| Crystal | $E_g$ (eV) |
|---|---|
| BaSbPt | 0 |
| Cs2PtI6 | 1.3 |
| Pb4Pt | 0 |
| SmPt2Si2 | 0 |
| Bi2Pt | 0 |
| Au0.5Pt0.5 | 0 |